Band-gap energy
- RbCuZrSe3: 0.95 eV
- Ba3Sc2Cu2Se2O5: 3.09 eV
- CuBiSeCl2: 1.33 eV
- CuN3: 4.17 eV
- CuNb2O6: 1.9 eV
- CuAl0.5Ga0.5O2: 2.84 eV
- Cu2S (chalcocite): 1.2 eV
- Cu6Si6O18: 3.52 eV
- Cu2MnGeS4: 2.21 eV
- CuI: 3.0 eV